How wide is the band gap in NdSF? It's 2.6 eV.

Consider Nd2SO2, which has a band gap of approximately 4.28 eV.

Nd2Se3 is a semiconductor whose band gap is about 1.6 eV.

What is the band gap of Nd4(GeS4)3? It is around 2.62 eV.